Ga0.75In0.25Sb has a gap of around 0.5 eV.

ErPdSb exhibits a gap of 0.28 eV.

Eu(CdSb)2 is a semiconductor. Its gap is around 0.52 eV.

Eg(CrSb2) = 0.16 eV.

The gap in Ge8Sb2Te11 amounts to approximately 0.58 eV.

Sn3Sb2 has no gap: it is a metal.

Li3Sb (hexagonal)'s gap is around 1.0 eV.

ZnSb2O6 is a wide-gap material. Its gap is approximately 3.38 eV.

NaSb is a semiconductor. Its gap is about 0.82 eV.

For Gd2FeSbO7, Eg = 2.15 eV.